The bandgap of EuNi₂P₂ is 0 eV, as it is metallic.

SrNi₂Ge₂ is a metallic conductor, and has no bandgap.

Ni₂B has a bandgap of 0 eV. It is a metal.

HoNiSb's bandgap is 0.15 eV.

NiCo₂S₄ has no bandgap: it is a metal.

NiF₂ has a 9.0 eV bandgap.